## CrBr3 (R-3)
Lab-measured results
unit cell: a = 6.26 Å, c = 18.2 Å, 25.74 Å³ per atom

## Ni3Pb2Se2 (R-3m)
Lab-measured results
unit cell: a = 5.617 Å, c = 14.286 Å, 18.59 Å³ per atom

## C7H8BBrO3 (P-1, 296 K)
Lab-measured results
unit cell: 11.04 Å³ per atom

## Tl3AgI5 (P-62c)
Lab-measured results
unit cell: a = 10.48 Å, c = 13.415 Å, 35.44 Å³ per atom

## Ta0.9507W0.0493 (Im-3m)
Lab-measured results
unit cell: a = 3.3 Å

## Cs2HgCl4 (P212121)
Lab-measured results
unit cell: a = 7.599 Å, b = 9.811 Å, c = 13.415 Å, 35.72 Å³ per atom

## VPO4 (Cmcm)
Lab-measured results
unit cell: a = 5.232 Å, b = 7.774 Å, c = 6.285 Å

## SrFe0.75Zr0.25O3 (Pm-3m)
Lab-measured results
unit cell: a = 3.949 Å

## CaZn2Ge2 (I4/mmm)
Lab-measured results
unit cell: a = 4.21 Å, c = 10.85 Å, 19.23 Å³ per atom

## PrRu4Sb12 (Im-3)
Lab-measured results
unit cell: a = 9.265 Å

## FeH2O2 (Cmcm)
Lab-measured results
unit cell: a = 3.07 Å, b = 12.53 Å, c = 3.876 Å, 7.45 Å³ per atom

## Mn2Ga5 (P4/mbm, 293 K)
Lab-measured results
unit cell: a = 8.859 Å, c = 2.709 Å, 15.19 Å³ per atom